GaAs0.5Sb0.5 is a semiconductor with a band gap of around 0.81 eV.

Take the band gap of Ga0.938In0.062As0.059Sb0.941 to be approximately 0.64 eV.